CaFeOS (Eg = 1.43 eV) is a semiconductor. Eg(calcium plumbate (Ca₂PbO₄)) = 2.94 eV.